The band gap is 0.16 eV for Cd0.2595Hg0.7405Te, 0.9 eV for Cu₂HgSnS₄, 1.0 eV for Ag₆HgSiSe₆, 1.03 eV for Hg0.316Cd0.684Se, 2.42 eV for SrHgGeSe₄, 0 eV for Hg, 2.03 eV for Hg₂TeBr₃, 2.0 eV for HgS, 1.75 eV for RbHgSbSe₃ and 0 eV for Hg₂Mg.